{"formula": "CrTe2 (P-3m1, film, 1 layer): Néel temperature of a single CrTe2 layer, which orders as a zigzag antiferromagnet whereas the bulk is ferromagnetic", "source": "measured", "value [K]": 140}
{"formula": "Cr2CuS4 (Fd-3m, polycrystal): Ferromagnetic Curie temperature with 50% of the Cu replaced by Zn, Cu0.5Zn0.5Cr2S4 (420 K without Zn in the same work)", "source": "measured", "value [K]": 371}
{"formula": "CuGeO3 (Pmma): Néel temperature (antiferromagnetic order) with 4% of Ge replaced by Si; no spin-Peierls transition seen", "source": "measured", "value [K]": 4.5}
{"formula": "MnTe (P63/mmc): Néel temperature of bulk MnTe, below which the Mn spins order antiferromagnetically (A-type: parallel within each Mn plane, alternating in sign from plane to plane along c)", "source": "measured", "value [K]": 306.79}